YZnAsO has a 1.9 eV bandgap.

The valence and conduction bands of Tb4Ti(SeO)4 are separated by 0.33 eV.

The bandgap in cesium molybdenyl iodate (CsMoO3(IO3)) amounts to approximately 3.1 eV.

For copper scandium oxide, E_g = 3.5 eV.